BaSiN2 (Eg = 4.1 eV) is a wide-gap material. Take the bandgap of Rb2Ba(MoO4)2 to be around 4.4 eV.